Strontium dichloride has a forbidden gap of 7.5 eV. Consider lead chlorofluoride, which has a forbidden gap of around 5.2 eV.